ytterbium monoselenide (YbSe)
Bandgap: 1.35 eV

Ga0.85In0.15Se
Bandgap: 1.89 eV

Cu₃YSe₃
Bandgap: 0.88 eV

Al0.9In1.1Se3
Bandgap: 2.3 eV

RhSe₃
Bandgap: 0.7 eV

PbSe0.5Te0.5
Bandgap: 0.3 eV

indium monoselenide
Bandgap: 1.25 eV

ruthenium diselenide (RuSe₂)
Bandgap: 0.9 eV

Pb₂GeSe₄
Bandgap: 1.42 eV

TbCo₉Si₄
Bandgap: 0 eV